Dicopper oxide (Cu2O) is a semiconductor with a band gap of around 2.1 eV. C18H10Cl2O2S2's band gap is approximately 2.08 eV.